The band gap in yttrium(III) phosphate (YPO4) amounts to approximately 8.1 eV. Consider AgAlP2Se6, which has a band gap of 2.42 eV. The valence and conduction bands of monopotassium phosphate are separated by around 7.0 eV. Ca2Cu6P5 has no band gap: it is a metal. Consider cadmium germanium phosphide (CdGeP2), which has a band gap of 1.8 eV. CeZn3P3 is characterized by a band gap of 0.37 eV.